Measured properties

[experimental] Li2Si2O5 (Ccc2, powder, 298.15 K): formation enthalpy = -2560 kJ/mol
[experimental] TiO (C2/m, 298 K): formation enthalpy = -542.6 kJ/mol
[experimental] Be2SiO4 (R-3, 298 K): formation enthalpy = -2117 kJ/mol
[experimental] TiCl2 (P-3m1): formation enthalpy = -515.5 kJ/mol
[experimental] NbAl1.48Cu0.52 (P63/mmc, 298 K): formation enthalpy = -139 kJ/mol
[experimental] Co2Zr (Fd-3m, 298 K): formation enthalpy = -107 kJ/mol
[experimental] Ni2MnSn (Fm-3m, give or take 0.03, by high-temperature direct reaction calorimetry): formation enthalpy = -119 kJ/mol
[experimental] ErBi (Fm-3m, powder, 300 K): formation enthalpy = -180 kJ/mol
[experimental] LaClO (P4/nmm, powder): formation enthalpy = -1014 kJ/mol
[experimental] Cu2GeS3 (Cc, by electromotive force measurements): formation enthalpy = -214 kJ/mol
[experimental] Y3Al2 (P42/mnm): formation enthalpy = -234.4 kJ/mol
[experimental] LiNO3 (R-3c, 298.15 K): formation enthalpy = -482.9 kJ/mol
[experimental] GdFeO3 (Pnma, 298.15 K): formation enthalpy = -1360 kJ/mol
[experimental] FeCr2S4 (Fd-3m, at 298 K, by galvanic cell measurements): formation enthalpy = -488 kJ/mol
[experimental] Zr5Sn3 (P63/mcm): formation enthalpy = -569.6 kJ/mol
[experimental] V3Si (Pm-3n): formation enthalpy = -186 kJ/mol
[experimental] ZnSO4 (Pnma, powder, 298.15 K): formation enthalpy = -980.1 kJ/mol
[experimental] SbCl3 (Pnma): formation enthalpy = -380 kJ/mol
[experimental] Bi2Te2Se (R-3m, powder, 298 K): formation enthalpy = -101.6 kJ/mol
[experimental] H3PO4 (P21/c, 298 K): formation enthalpy = -1280 kJ/mol
[experimental] GaS (P63/mmc, 298 K): formation enthalpy = -210 kJ/mol
[experimental] BaSi2O5 (Pnma, 298 K): formation enthalpy = -2553 kJ/mol
[experimental] UN (Fm-3m, 298.15 K): formation enthalpy = -290.8 kJ/mol
[experimental] K2PdF6 (P-3m1, at 298 K, by solution calorimetry): formation enthalpy = -2040 kJ/mol
[experimental] UGa2 (P6/mmm, give or take 0.062, at 298 K, by liquid gallium solution calorimetry): formation enthalpy = -121 kJ/mol
[experimental] AuSb2 (Pa-3, 298 K): formation enthalpy = -16.2 kJ/mol
[experimental] FeCl2 (R-3m, powder, 298.15 K): formation enthalpy = -341 kJ/mol
[experimental] WC (P-6m2, powder, 298.15 K): formation enthalpy = -40.16 kJ/mol
[experimental] Cs2CrO4 (Pnma, 298 K): formation enthalpy = -1430 kJ/mol
[experimental] CdSe (P63mc, 298 K): formation enthalpy = -140 kJ/mol
[experimental] Ho2O3 (Ia-3, powder, 298 K): formation enthalpy = -1881 kJ/mol
[experimental] Cr3Ga (Pm-3n, powder, 298 K): formation enthalpy = -47.2 kJ/mol